composition	electron–phonon coupling constant (measured)
Pb1.4Bi0.6Pd (I4/mcm, McMillan)	0.65
NbGaNi2 (Fm-3m, McMillan)	0.5
Tc (P63/mmc, McMillan)	0.65
Cu0.03TaS2 (P63/mmc, doped, 2H, Cu-intercalated, McMillan)	0.68
WS2 (C2/m, powder, McMillan)	0.88
Re0.6Mo0.4 (P42/mnm, McMillan)	0.58
Nb3Sb (Pm-3n, polycrystal, McMillan)	0.3